TaReSi is a metallic conductor, and has no bandgap. What is the bandgap of rhenium (Re)? It has none, as it is a metal. Re₆S₈Br₂'s bandgap is 1.7 eV. Mo₂Re is a metallic conductor, and has no bandgap. Re₂₄Sc₅ is a metal (E_g = 0 eV). Rhenium disilicide (ReSi₂) has a bandgap of 0.13 eV.